The gap is 3.81 eV in SrSe, against 1.86 eV in SrLaCuS3.

For SrPd2P2, the gap is zero.

Sr2ZnCu2(SeO)2 ($E_g$ = 2.16 eV) is a semiconductor.